Ba2Cd(BO2)6 has an energy gap of 4.59 eV. The accepted value for the energy gap of LaNb3O9 is approximately 3.22 eV. Another example is BiRhO3, with an energy gap of 1.3 eV. Be2SiO4 possesses an energy gap of 8.5 eV. Consider SrAl2O4, which has an energy gap of approximately 6.5 eV. Going from Sr2ZnO2Cl2 to Y3Ga5O12, the energy gap rises from 3.66 eV to 6.6 eV. CrFeO3 is a semiconductor whose energy gap is 1.67 eV. Lu2SiO5 has an energy gap of approximately 6.6 eV. Dy4Ti(SeO)4 possesses an energy gap of approximately 0.31 eV.